Mg₃Pb₃TeP₂O₁₄ is a wide-gap material with a band gap of about 4.96 eV. SnTe(PbSe)₄ (Eg = 0.14 eV) is a narrow-gap material.